Laboratory data

SrTiO3 (Pm-3m, by differential thermal analysis) | experimental | melting point 2352 K
CdCl2 (R-3m) | experimental | melting point 841 K
C9H8N2O (P21/c) | experimental | melting point 519 K
ZnTe (F-43m) | experimental | melting point 1563 K
NbF5 (C2/m) | experimental | melting point 352.1 K
C3H9In (P42/n) | experimental | melting point 358.7 K
PuSn3 (Pm-3m) | experimental | melting point 1471 K
Po (R-3m) | experimental | melting point 527 K
Y2S3 (P21/m, polycrystal) | experimental | melting point 1880 K
GaCl3 (C2/m) | experimental | melting point 351 K
K2S (Fm-3m) | experimental | melting point 1221 K
MnCl2 (R-3m) | experimental | melting point 927 K
HfCo2 (Fd-3m) | experimental | melting point 1943 K
NdSb (Fm-3m) | experimental | melting point 2323 K
BaMoO4 (I41/a) | experimental | melting point 1753 K
MgBr2 (P-3m1) | experimental | melting point 984 K
C8H6Br4 (P-1) | experimental | melting point 430 K
SbCl3 (Pnma) | experimental | melting point 347 K
Ce2O3 (Im-3m) | experimental | melting point 2512 K
LaBO3 (P21/m, polycrystal) | experimental | melting point 1933 K
YB2 (P6/mmm) | experimental | melting point 2290 K
InAs (F-43m) | experimental | melting point 1215 K
UPt3 (P63/mmc, polycrystal) | experimental | melting point 1973 K
C5H14ClN3 (P21/c) | experimental | melting point 485 K